Some typical values of the band gap are 2.09 eV for Ba3Sc0.5In1.5O5Cu2S2, 0 eV for InPb, 4.27 eV for LiIn(IO₃)₄, 0 eV for InSn, 2.8 eV for indium oxide (In₂O₃), 3.0 eV for Cs₂In₂Cl₆, 2.3 eV for Li₂In₂GeSe₆, 0.23 eV for Ga0.2In0.8Sb, 4.28 eV for Ba₂InO₃F and 0.89 eV for Cu0.55Ag0.4InTe2.